Band gap
- ZnCd₄Te₅: 1.64 eV
- NH₄Zn₂BO₃Cl₂: 6.53 eV
- CsGdZnS₃: 3.7 eV
- Li0.5Zn0.5Ge1.5Ga0.5N3: 3.27 eV
- zinc sulfide (ZnS): 3.67 eV
- CaMgZnN₂: 2.45 eV
- zinc monoarsenide (ZnAs): 0.9 eV
- Zn₂In₂S₅: 2.62 eV
- Na₆ZnS₄: 3.47 eV
- Cd0.908Zn0.092Te: 1.56 eV